K (Im-3m, powder): Pressure at which bcc potassium transforms to fcc on compression at room temperature; bcc is the phase observed below this pressure and fcc above it by measurement -> value 11.6 GPa
BaNi2As2 (I4/mmm, powder, ThCr2Si2-type tetragonal to collapsed tetragonal): critical pressure where charge order and triclinic order cut off and the tetragonal structure collapses by measurement -> value 9 GPa